The bandgap in Sn1.03Te amounts to about 0.21 eV.

CoSn is a metallic conductor, and has no bandgap.

E_g(BaMnSnS4) = 1.9 eV.

The bandgap of Ce2Sn5 is 0 eV, as it is metallic.

The conduction band of SnS0.1Se0.9 lies around 0.86 eV above its valence band.

Na2SrSnS4 (E_g = 3.12 eV) is a wide-gap material.